KZn2BO3Cl2 is an insulator with a gap of 6.39 eV.

Take the gap of Cd2P3Cl to be approximately 1.87 eV.

It takes 4.7 eV to lift an electron across the gap of nickel(II) chloride (NiCl2).

CuBiSCl2 possesses a gap of 1.44 eV.

The accepted value for the gap of yttrium sesquichloride (Y2Cl3) is around 1.14 eV.

The conduction band of Cs2KBiCl6 lies about 3.35 eV above its valence band.

The gap is 3.65 eV in Gd3WO6Cl3, against 2.8 eV in caesium tin chloride.

Another example is NH4Zn2BO3Cl2, with a gap of around 6.53 eV.

The gap in Cs4PbCl6 amounts to around 4.37 eV.